The accepted value for the energy gap of As0.72P0.28 is 0.17 eV. SbAs has no energy gap: it is a metal.